Some typical values of the band-gap energy are 3.3 eV for SrCu₂O₂, 3.8 eV for Sr₂CdTeO₆, 10.33 eV for SrB₄O₇ and 0 eV for SrNi₂P₂.